The bandgap of IrTe2 is 0 eV, as it is metallic.

ThIr is metallic, so its bandgap is 0 eV.

V3Ir has a bandgap of 0 eV. It is a metal.

CeIr5 is a metallic conductor, and has no bandgap.

What is the bandgap of LaIrAs? It has none, as it is a metal.

It takes around 0.4 eV to lift an electron across the bandgap of IrAsSb.

BaIrO3 is characterized by a bandgap of about 0.15 eV.

Ir4Sc5Si10 is a metal ($E_g$ = 0 eV).

IrAs2 exhibits a bandgap of about 1.0 eV.

Ce2IrIn8 has a bandgap of 0 eV. It is a metal.